The band-gap energy is 3.4 eV for Cs2SnCl2.35Br3.65 and 2.06 eV for Cs2SnP2Se6.